The valence and conduction bands of Li2HgSnSe4 are separated by approximately 1.93 eV.

HgCl2 possesses a band gap of 4.4 eV.

Hg3Te2I2 is characterized by a band gap of 1.93 eV.

For HgI, the band gap is 2.37 eV.